LuRh4B4 is a metallic conductor, and has no band gap.

Li2BaGeS4 possesses a band gap of approximately 3.66 eV.

Lithium cesium molybdate is known to have a band gap of 4.2 eV.

For lithium phosphate (Li3PO4), E_g = 8.0 eV.